Some typical values of the gap are 0.56 eV for InAs0.81P0.19, 0.4 eV for Ga0.6In0.4Sb, 0 eV for La2Ni2In, 1.84 eV for LiGa0.55In0.45Te2, 0 eV for Ce2PdIn8, 2.89 eV for NaInS1.5Se0.5, 0 eV for CePdIn, 0 eV for CeIrIn5, 1.12 eV for In8S2.82Te12.18 and 5.3 eV for InBO3.